Table 9. Forbidden gap of some solids
Material	$E_g$ (eV)
Er₂Ti₂S₂O₅	1.94
ErMnO₃	1.6
Er₂Al₃Si₂	0
Er₂Fe₃Si₅	0
ErCrO₃	3.28
MgEr₂S₄	2.38